Experimental results

formula & method & Néel temperature [K] \\
\hline
UAu2Si2 (I4/mmm, roughly, of an uncompensated antiferromagnetic order, by neutron diffraction, on a single crystal) & experiment & 20 \\
NdFe2Ge2 (I4/mmm, of the Nd moments, by magnetisation and heat capacity, on a single crystal, for Nd) & experiment & 16.4 \\
FeH11C6N2Cl4 (P21) & experiment & 3.8 \\
CeNiAsO (P4/nmm, roughly, of the Ce moments, by heat capacity and magnetic susceptibility, on a polycrystal, for Ce) & experiment & 9.3 \\
DyFe2Ge2 (I4/mmm, of the Dy moments, by magnetisation and heat capacity, on a single crystal, for Dy) & experiment & 2.1 \\
Cd2Os2O7 (Fd-3m, by magnetic susceptibility, on a polycrystal) & experiment & 227 \\
Na2IrO3 (C2/m, from magnetic neutron reflections, on co-aligned single crystals) & experiment & 15 \\
CuWO4 (P-1) & experiment & 23 \\
Cu4Ho3Si4 (Immm, two thirds of the Ho ordering only at 5.4 K, from specific heat and neutron diffraction, on a polycrystal) & experiment & 19.4 \\
YCrO3 (Pnma, by magnetometry, on a single crystal) & experiment & 141.5 \\
MnVCuO4 (Cmcm, roughly, of the Mn moments, by magnetic susceptibility and heat capacity, for Mn) & experiment & 20 \\
NdPt2Si2 (P4/nmm, on a single crystal) & experiment & 1.5 \\
Sr8Fe8O23 (I4/mmm, by neutron diffraction, on a single crystal and a powder) & experiment & 75 \\
Sr2YRuO6 (P21/c, the upper of two magnetic transitions, by SQUID magnetometry, on a single crystal) & experiment & 32 \\
UTl3 (Pm-3m, roughly) & experiment & 90 \\
Ca2Mn3O8 (C2/m, roughly, from the magnetic susceptibility, on a polycrystal) & experiment & 58 \\
ErPtSi (Pnma, by neutron diffraction or magnetometry) & experiment & 4 \\
ScFeO3 (R3c) & experiment & 545 \\
Dy4FeGa12 (Im-3m, of the Dy moments, from the magnetic susceptibility's maximum, on a flux-grown sample, for Dy) & experiment & 18.5 \\
EuAuIn (Pnma, by magnetic susceptibility) & experiment & 21 \\
Ce3Al (P21/m) & experiment & 2.6 \\
NiAg2O2 (C2/m, by magnetic susceptibility, on a powder) & experiment & 56 \\
U2Pd2In (P4/mbm, from the maximum in resistivity, on a single crystal) & experiment & 37.5 \\
HoB12 (Fm-3m) & experiment & 7.4 \\